The valence and conduction bands of Cu2HgSnSe4 are separated by around 0.17 eV.

AgAlSnSe4 has a bandgap of 1.85 eV.

$E_g$(SnBi2S4) = 0.54 eV.

Sn4Ir has no bandgap: it is a metal.

Na3Sn2ClF6's bandgap is approximately 3.88 eV.

It takes around 4.2 eV to lift an electron across the bandgap of BaZr0.5Sn0.5O3.